The forbidden gap is 2.61 eV in Zn0.92Cd0.08Se, against 1.27 eV in Cu2ZnSnS1.84Se2.16. Consider lithium zinc phosphide, which has a forbidden gap of 2.04 eV. The conduction band of Zn0.59Be0.41Se lies approximately 3.64 eV above its valence band. Sr₂ZnSn₂OS₆ possesses a forbidden gap of 3.52 eV. Going from zinc monoantimonide to zinc selenide (ZnSe), the forbidden gap rises from 0.56 eV to 2.7 eV. K₂ZnS₂ is a wide-gap material. Its forbidden gap is about 3.9 eV. The forbidden gap of ZnSe0.91Te0.09 is about 2.42 eV. BaZnBO₃F is an insulator with a forbidden gap of 5.56 eV.